Laboratory data

TaV2 (Im-3m, elastic) | lab-measured | Debye temperature 315 K
La (P63/mmc) | lab-measured | Debye temperature 150 K